The band gap is 2.3 eV for CdFe₂O₄, 0.84 eV for CdO, 3.2 eV for Cs₄Cd(BiCl₆)₂, 1.74 eV for CdSe, 1.2 eV for Cu₂CdGeSe₄ and 4.75 eV for Rb₂Cd(SeO₃)₂.